Some typical values of the bandgap are 0 eV for La(CoB)2, 5.3 eV for lanthanum bromide, 1.86 eV for SrLaCuS3, 0 eV for LaZn11, 2.29 eV for Li2PdO3, 3.0 eV for LiBi4Nb3O14, 1.06 eV for LiAsSe2, 2.87 eV for Li2ZnSnS4, 3.26 eV for Li2CdSnS4 and 2.54 eV for Li2In2SiSe6.